Magnesium molybdate has a 4.97 eV band gap.

For MoIr, the band gap is zero.